As measured, ScNiSn (Pnma) is found to have a unit cell of b = 4.36 Å. RbEuPO4 (Pnma) was studied experimentally, and its unit cell equals a = 7.46 Å, b = 5.65 Å, c = 9.8 Å, 14.7 Å³ per atom. As measured, Cs2TeI6 (Fm-3m) is found to have a unit cell of a = 11.7 Å. As measured, EuAgSb (P63/mmc) is found to have a unit cell of a = 4.75 Å, c = 8.28 Å, 27.0 Å³ per atom. As measured, EuZnBi2 (I4/mmm, powder, tetragonal layered AMnBi2 type, 300 K) is found to have a unit cell of a = 4.62 Å, c = 21.35 Å. BaCu2SnSe4 (Ama2, 298 K) was studied experimentally, and its unit cell equals a = 11.12 Å, b = 11.24 Å, c = 6.75 Å, 26.4 Å³ per atom. As measured, ReH8C4Cl4O2 (C2/c, 193 K) is found to have a unit cell of 13.4 Å³ per atom. As measured, CsCuUS3 (Cmcm, 153 K) is found to have a unit cell of c = 10.33 Å. As measured, Ce2NiGa12 (P4/nbm, 298 K) is found to have a unit cell of a = 6.04 Å. As measured, PuGe2 (I41/amd) is found to have a unit cell of a = 4.1 Å, c = 13.81 Å, 19.4 Å³ per atom. AgHgSeCl (P21/c) was studied experimentally, and its unit cell equals a = 4.66 Å, b = 6.88 Å, c = 12.97 Å. As measured, Sr2InNbO6 (P21/c, powder) is found to have a unit cell of a = 5.73 Å, b = 5.75 Å. As measured, La3AlN (Pm-3m) is found to have a unit cell of a = 5.09 Å. As measured, Rb2PbO3 (Cmc21) is found to have a unit cell of a = 10.84 Å, b = 7.49 Å, c = 6.01 Å. Rb2LiPO4 (Cmc21, 296 K) was studied experimentally, and its unit cell equals a = 5.62 Å, b = 11.35 Å, c = 7.74 Å, 15.4 Å³ per atom. ZnPH7C5NClO4 (P21/c, 298 K) was studied experimentally, and its unit cell equals 11.2 Å³ per atom.